Table 8. Bandgap of some solids
Material	$E_g$ (eV)
Ti5Si3	0
LaIr2Si2	0